| Crystal | Band gap (eV) |
|---|---|
| Hf2Rh | 0 |
| NiHf2 | 0 |
| HfNi2Al | 0 |
| Hf0.3Ti0.7Se2 | 0.1 |
| AsHfOs | 0 |
| HfGeTe4 | 0.6 |
| KHfCuS3 | 1.7 |
| HfS0.51Se1.49 | 1.35 |
| CoHf2 | 0 |
| HfS1.6Se0.4 | 1.73 |